For DyNbO4, the energy gap is 4.93 eV.

Consider Ca0.999Eu0.001MgSi2O6, which has an energy gap of about 7.9 eV.

The conduction band of Ce4Se3O4 lies about 1.69 eV above its valence band.

LaZrO2N exhibits an energy gap of 2.8 eV.